Zn0.07Ga0.93N0.93O0.07 is known to have a gap of around 2.89 eV. The valence and conduction bands of ZnCaOS are separated by approximately 3.7 eV. BaZr0.96Fe0.04O3 has a 3.4 eV gap. What is the gap of Ca₂P₂O₇? It is about 8.3 eV.